| Crystal | Forbidden gap (eV) |
|---|---|
| Ga2Se1.2Te1.8 | 1.3 |
| Pb0.88Ge0.12Se | 0.28 |
| hafnium triselenide (HfSe3) | 1.02 |
| Zn0.12Mn0.88Ga2Se4 | 2.65 |
| CsGaSe3 | 2.17 |
| Ga2Se3 (sphalerite) | 1.98 |